Na0.35K0.65AsSe2 (E_g = 2.01 eV) is a semiconductor.

Potassium pentadecaphosphide (KP₁₅) is a semiconductor whose bandgap is around 1.8 eV.

Another example is KAgCdS₂, with a bandgap of about 1.92 eV.

K₂Pb₃C₃O₉F₂ is known to have a bandgap of 4.32 eV.

Hg₃K is a metal (E_g = 0 eV).

The bandgap of K₂Cr₃As₃ is 0 eV, as it is metallic.

Hg₄K has no bandgap: it is a metal.

KPb₂Br₅ has a 4.12 eV bandgap.

KTaO₃ (perovskite) has a bandgap of 3.57 eV.

Potassium hexaiodotellurate (K₂TeI₆) is a semiconductor with a bandgap of 1.38 eV.